The band gap in Pb5Sb8S17 amounts to about 1.5 eV.

Sr2Sb2Se3O2 has a band gap of approximately 1.72 eV.

TmSbPd is a narrow-gap material. Its band gap is approximately 0.09 eV.

Cs4MnSb2Cl12 is known to have a band gap of about 2.98 eV.

The band gap of SbTa3 is 0 eV, as it is metallic.

YPtSb has a 0.16 eV band gap.